Band gap
- LaFS0.81Se0.19: 2.53 eV
- LaRu4P12: 0 eV
- La3Pd5Si: 0 eV
- La4FeSb2S10: 1.0 eV
- LaPd2Sb2: 0 eV
- LaNiO3: 0 eV
- CaLa2Ti3O10: 3.4 eV
- lanthanum(III) molybdate (La2Mo3O12): 3.6 eV
- lanthanum trichloride (LaCl3): 7.0 eV
- LiLaSiS4: 3.71 eV